Experimental results

composition	magnetic order (experimental)
EuPd2As2 (I4/mmm, down to 1.8 K, by magnetic susceptibility, on a single crystal)	antiferromagnetic
V5S8 (C2/m, monoclinic, self-intercalated VS2)	antiferromagnetic